Sn2SbS1.8Se0.2I3
Band gap: 1.6 eV

KSnAs
Band gap: 0.65 eV

Ba2SnS5
Band gap: 2.38 eV

CoSn
Band gap: 0 eV